Cu0.75Ag0.2InTe2 is characterized by a band gap of 0.93 eV. It takes 2.0 eV to lift an electron across the band gap of CuNbO3 (monoclinic). CuBS2 has a band gap of 3.61 eV. For KMnCuTe2, the band gap is 0.95 eV. Cu0.9Ni0.1 is metallic, so its band gap is 0 eV. Cu2NiSnSe4 exhibits a band gap of 1.1 eV.